For Au5Al2, the band gap is zero.

UPt4Au is a metal ($E_g$ = 0 eV).

For Ce3Sb4Au3, the band gap is approximately 0.07 eV.

AuGa has no band gap: it is a metal.

Zr3Au is a metal ($E_g$ = 0 eV).

It takes 1.31 eV to lift an electron across the band gap of Cs2Au2I6.

AuPb3 has no band gap: it is a metal.

Ag3AuSe2 is characterized by a band gap of approximately 0.9 eV.

CaLiAu is metallic, so its band gap is 0 eV.

In2Au is a metal ($E_g$ = 0 eV).